| Compound | $E_g$ (eV) |
|---|---|
| Na2Nb4O11 | 3.6 |
| lanthanum scandium oxide (LaScO3) | 6.0 |